Pb0.83Sn0.17Se is known to have a forbidden gap of 0.11 eV. CsPb2Br5 is a wide-gap material whose forbidden gap is 3.4 eV. Pb0.6Ge0.4Se and Pb2.2Sn0.8O4 have forbidden gaps of 0.4 and 2.5 eV, respectively.